Values from experiment

RbYS2 (R-3m) by measurement -> unit cell c = 22.83 Å
MnAgPO4 (P-1) by measurement -> unit cell c = 9.67 Å
Sr2MoO4 (I4/mmm, powder, K2NiF4 type, tetragonal) by measurement -> unit cell a = 3.92 Å, c = 12.86 Å
CaV0.67W0.33O3 (Pnma, orthorhombic perovskite, GdFeO3 type, disordered B site, Pnma setting) by measurement -> unit cell a = 5.47 Å, b = 7.68 Å, c = 5.41 Å
V3P4O15 (Pnma) by measurement -> unit cell a = 17.46 Å, b = 12.19 Å, c = 5.24 Å, 12.7 Å³ per atom
Li1.2Mn0.54Ni0.13Co0.13O2 (R-3m, powder, layered rhombohedral LiMO2 type (hexagonal setting), hexagonal setting) by measurement -> unit cell a = 2.85 Å, c = 14.23 Å
Fe2Mo4C (Fd-3m) by measurement -> unit cell a = 11.26 Å
HgCr2Se4 (Fd-3m, cubic spinel, 300 K) by measurement -> unit cell a = 10.74 Å
AgH5C4N2 (P21/c, 293 K) by measurement -> unit cell 10.7 Å³ per atom
PrPt1.056Zn0.944 (Pnma) by measurement -> unit cell a = 7.07 Å, b = 4.3 Å, c = 8.12 Å
BaZnGe (P63/mmc) by measurement -> unit cell a = 4.47 Å, c = 9.62 Å
C3H9O2N9 (P21, 200 K) by measurement -> unit cell 9.0 Å³ per atom
Gd26Ru8In9 (P4/mbm, polycrystal) by measurement -> unit cell a = 11.9 Å
Y (P63/mmc) by measurement -> unit cell a = 3.65 Å, c = 5.73 Å
C8H4Cu3IN8 (C2/m, 100 K) by measurement -> unit cell 11.8 Å³ per atom
Ca2Mg0.99Fe0.01As2H4O10 (P-1) by measurement -> unit cell a = 5.89 Å, b = 6.98 Å, c = 5.56 Å
Sr2CoO2Cu1.98S2 (I4/mmm, 298 K) by measurement -> unit cell a = 3.99 Å, c = 17.72 Å
TlPbI3 (Cmcm, powder, 295 K) by measurement -> unit cell a = 4.62 Å, b = 14.87 Å, c = 11.81 Å
CsSmMnSe3 (Cmcm, 153 K) by measurement -> unit cell a = 4.26 Å, b = 15.71 Å, c = 11.22 Å, 31.3 Å³ per atom
Li5NCl2 (Fm-3m, powder, disordered antifluorite) by measurement -> unit cell a = 5.4 Å
Nd2NiO4 (Cmce) by measurement -> unit cell a = 5.38 Å, b = 12.11 Å, c = 5.58 Å, 13.0 Å³ per atom
Sr3TaAs3O (Pnma, 293 K) by measurement -> unit cell a = 6.4 Å, b = 10.69 Å, c = 12.97 Å, 27.7 Å³ per atom
Ag3As0.46Sb0.54S3 (R3c, 299 K) by measurement -> unit cell a = 10.94 Å
Ba2CdReO6 (I4/m, powder, 90 K) by measurement -> unit cell a = 5.87 Å, c = 8.32 Å
NaCaNi2F7 (Fd-3m, 300 K) by measurement -> unit cell a = 10.3 Å
ThFeAsN (P4/nmm, powder, ZrCuSiAs-type (1111) tetragonal, 300 K) by measurement -> unit cell a = 4.04 Å, c = 8.53 Å
Er2Si2O7 (P21/c) by measurement -> unit cell 12.7 Å³ per atom
Sr3FeRuO7 (I4/mmm, 1.7 K) by measurement -> unit cell a = 3.92 Å, c = 20.41 Å
CaNi4B (P6/mmm) by measurement -> unit cell a = 5.07 Å, c = 6.84 Å, 12.7 Å³ per atom
Tm2V2O7 (Fd-3m) by measurement -> unit cell a = 9.97 Å
AgRuF7 (P21/c) by measurement -> unit cell 14.4 Å³ per atom
La5AgPb3 (P63/mcm) by measurement -> unit cell a = 9.77 Å, c = 6.89 Å